- AlN (P63mc, film, along c, 300 K): Cross-plane (along [0001]) thermal conductivity at 300 K of a 50-period GaN/AlN superlattice with nominal layers of 8 nm GaN and 8 nm AlN; interfaces are strongly interdiffused (XRD fit: 10.00 nm GaN, 0.82 nm AlN, 5.01 nm graded AlGaN): value (experimental) 6.4 W/(m K)